ScRuSi
Bandgap: 0 eV

SrSi₆N₈
Bandgap: 3.6 eV

CaSiN₂ (orthorhombic)
Bandgap: 4.16 eV

trivanadium silicide (V₃Si)
Bandgap: 0 eV

Na₂Ga₂SiS₆
Bandgap: 3.93 eV

SiC (α)
Bandgap: 3.0 eV

Ca₃SiO
Bandgap: 0.87 eV

Si0.096Ge0.882Sn0.022
Bandgap: 0.74 eV

Li₂ZnSiS₄
Bandgap: 3.9 eV

titanium monosilicide (TiSi)
Bandgap: 0 eV